ZrSnS3 is a semiconductor with a bandgap of 1.16 eV. OsSiZr is metallic, so its bandgap is 0 eV. Going from BaHf0.176Zr0.824S3 to Ba2ZrTiO6, the bandgap rises from 1.88 eV to 3.3 eV. Another example is KZrCuSe3, with a bandgap of approximately 0.9 eV. Consider Fe0.17ZrSe2, which has a bandgap of 0.43 eV. CsCuZrS3 is a semiconductor whose bandgap is about 1.42 eV. Zirconium monoboride (ZrB) is metallic, so its bandgap is 0 eV. Ga3Zr has a bandgap of 0 eV. It is a metal. OsZr is a metallic conductor, and has no bandgap.